The band gap is 3.26 eV for Zn0.95Mg0.05O and 3.82 eV for Ga1.2In0.8O3.